compound, source, saturation moment per atom [μB]
"MnAs0.968 (P63/mmc, 5 K)", experimental, 1.8
"Er2Co12As7 (P63/m, powder, 1.8 K)", experimental, 0.91
"Co2MnSi (Fm-3m, Heusler L2_1)", experimental, 1.2
MnNi2Sb (Fm-3m), experimental, 0.82
"Co1.8Mn0.2B (I4/mcm, 100 K)", experimental, 0.53
"UGa2 (P6/mmm, 2 K)", experimental, 0.98
"EuO (Fm-3m, film, rocksalt (fcc), 2 K)", experimental, 3.5
Fe3Si (Fm-3m), experimental, 1.2